Going from LiIn2CuSe4 to Ba2SrSc2Cu2S2O5, the bandgap rises from 1.5 eV to 3.12 eV.

Consider YCuOSe, which has a bandgap of 2.58 eV.

CsCu5S3 is characterized by a bandgap of 1.41 eV.